Cu0.68Ag0.3InTe2 possesses a bandgap of 0.9 eV.

Another example is Cu₂MgSiS₄, with a bandgap of around 3.2 eV.

$E_g$(CuTe₂I) = 1.2 eV.

KZrCuSe₃ is characterized by a bandgap of approximately 0.9 eV.

The bandgap of Cs₂InAgBr₆ is around 2.36 eV.

The valence and conduction bands of CsCl are separated by around 8.3 eV.

The bandgap in CsSnBr2.01Cl0.99 amounts to around 2.1 eV.

With a bandgap of approximately 3.5 eV, CsTi0.5W1.5O6 is a wide-gap material.

How wide is the bandgap in CsSmGeSe₄? It's 2.2 eV.

CsCuS₆ has a bandgap of 2.2 eV.